It takes 1.58 eV to lift an electron across the energy gap of Cd0.877Zn0.123Te.

The energy gap of Ag₃AuTe₂ (0.58 eV) is narrower than that of CsZnHoTe₃ (2.12 eV).

The energy gap in Sr2Ni0.2Zn0.8TeO6 amounts to 4.05 eV.

PtBiTe is a metallic conductor, and has no energy gap.

In₂Mo₆Te₆ is a metal, with no energy gap.